The band gap of BiO₂ (2.0 eV) is narrower than that of C₃H₇NO₂S (4.68 eV). How wide is the band gap in Pb₂V₂Se₂O₁₁? It's about 2.39 eV. BaAlBO₃F₂ is an insulator. Its band gap is 7.52 eV. MnCr₂O₄ ($E_g$ = 2.5 eV) is a semiconductor. BaTa₂O₆ is characterized by a band gap of 4.1 eV.